Laboratory data

Experiments find that Ga2O3 (C2/m) has an elastic constant C46 of 4.7 GPa.

Experiment gives CaFe(SiO3)2 (C2/c, 293 K) an elastic constant C46 of -10 GPa.